How wide is the bandgap in Ca12Al14O33? It's 7.0 eV. The bandgap of CaCuO2 is 1.5 eV. The bandgap of CaPd2Ge2 is 0 eV, as it is metallic. What is the bandgap of CaPtSi3? It has none, as it is a metal. Ca3AlSb3 ($E_g$ = 0.65 eV) is a semiconductor. $E_g$(SrCaTa2(NO2)2) = 2.35 eV. Ca5Al2Sb6 is a semiconductor. Its bandgap is 0.5 eV. CaSe possesses a bandgap of approximately 3.85 eV. Take the bandgap of Ca6SiGeO2 to be 0.84 eV. What is the bandgap of KCa2Fe4As4F2? It has none, as it is a metal.